| Crystal | Band-gap energy (eV) |
|---|---|
| SnPbO3 | 2.8 |
| Ca2FeClO3 | 2.19 |